| Compound | Band gap (eV) |
|---|---|
| Pb3.0SBr1.2I2.8 | 2.26 |
| Li₂CoSnS₄ | 2.42 |